Table 9. Band gap of some solids
Material	Eg (eV)
GaTaO4	4.61
Pb0.4Ca0.3Sr0.3MoO4	3.4
HgO	2.2
CuRhO2	1.9
LaOBiS2	1.0
NaV2O5	0.9